For Sr₂ZnGe₂O₇, E_g = 4.31 eV.

Pb₂WO₅ (C2/m)'s band gap is about 3.9 eV.